Measured properties

Ca(CoAs)2 (I4/mmm): Néel temperature of A-type antiferromagnetic order with 5% of the Co replaced by Ni, down from 52 K in the Ni-free crystal | experimental | value 17 K